Reported measurements

- Cd0.98Cu0.02S (P63mc, film, UV-visible absorption): band gap (lab-measured) 2.36 eV
- Sr2ZnGe2S6O (P-421m, optical): band gap (lab-measured) 3.0 eV
- CdTe0.7Se0.3 (F-43m, film, Tauc plot from transmittance and reflectance): band gap (lab-measured) 1.4 eV
- Cd4HgTe5 (F-43m, optical transmission, 300 K): band gap (lab-measured) 1.05 eV
- Co0.8Ni0.2TiO3 (R-3, diffuse reflectance): band gap (lab-measured) 2.25 eV
- CsI (Pm-3m, three-photon spectroscopy, 9 K): band gap (lab-measured) 6.14 eV
- CuAgZnSnS4 (I-4, film, reflectance): band gap (lab-measured) 1.57 eV
- PbBi2Te4 (R-3m, rhombohedral, septuple-layer structure, ARPES, 30 K): band gap (lab-measured) 0.2 eV